Reported measurements

Measurements on Na3Sb (P63/mmc) yield a melting point of 1129 K. Measurements on NdSF (P4/nmm) yield a melting point of 1654 K. Measurements on La2Pd3Si5 (Ibam, polycrystal) yield a melting point of 1754 K. By experiment, one obtains for HgI2 (P21) a melting point of 532 K.